Table 2. Forbidden gap of some solids
Material	$E_g$ (eV)
Ba2SnSe3F2	2.49
K2Pb3C3O9F2	4.32
Sr3Ti2O5F4	3.51
KPb2C2O6F	3.9